Table 8. Bandgap of some solids
Material	Eg (eV)
SnS1.7Se0.3	1.87
SnO2	3.6
USnAu	0
Ge0.825Sn0.175	0.38
Cu4SnS4	0.92
BaSn5	0
Bi12SnO20	2.86
Cu2CdSnSe4	0.94
Si0.068Ge0.916Sn0.016	0.71
Cs2SnCl4.25Br1.75	3.77